The band gap is 2.5 eV in CdDy2S4, against 0.13 eV in DyNiSb.

CeMg2Cu9 has no band gap: it is a metal.

The conduction band of InCuSeS lies 1.2 eV above its valence band.

Cu3YTe3's band gap is approximately 0.72 eV.

For La2CuSbS5, the band gap is about 2.06 eV.